The valence and conduction bands of Cu0.59Ga0.575Ge0.42S2 are separated by 2.41 eV. The valence and conduction bands of EuCu2SnSe4 are separated by about 1.55 eV. For Cu2ZnSn0.8Si0.2Se4, $E_g$ = 1.3 eV. What is the band gap of Cu3HoS3? It is around 1.65 eV.